CuBr
Bandgap: 2.99 eV

Cu2GeS2.4Se0.6
Bandgap: 1.57 eV

Cu₂GeSe₃
Bandgap: 0.78 eV

CuGaS₂
Bandgap: 2.43 eV